K₂ZnSe₂ is characterized by a band gap of around 3.4 eV. Neodymium sesquiselenide's band gap is around 1.6 eV. Nb₃Se₁₂I has a band gap of 0.2 eV. Gd₄O₄Se₃'s band gap is approximately 1.46 eV. Ho₄O₄Se₃ is a semiconductor with a band gap of approximately 1.34 eV. Tungsten diselenide (WSe₂) is characterized by a band gap of 1.2 eV. Copper tantalum selenide (Cu₃TaSe₄) has a 2.35 eV band gap. For Sn2SbS1.5Se0.5I3, the band gap is 1.55 eV. The band gap of TlFeSe₂ is 0.68 eV. The conduction band of SnS1.88Se0.12 lies approximately 2.01 eV above its valence band.